formula	value (lab-measured) [deg C]
VO2 (P42/mnm, film): Insulator-to-metal (monoclinic to rutile) transition temperature on heating of an undoped VO2 film, the reference for a Cr-doped series (55.3 deg C on cooling)	58.6